Measured properties

compound	value (lab-measured) [kJ/m3]
MnGaCo2 (Fm-3m, film, 80 nm, 300 K): Strain-induced uniaxial magnetic anisotropy constant along the film normal [001] under biaxial (not uniaxial) tensile strain in the (001) plane, with a = 5.781 A and c = 5.751 A (unstrained 5.77 A), shape anisotropy excluded; negative favours in-plane magnetisation. 80 nm film at 300 K	-59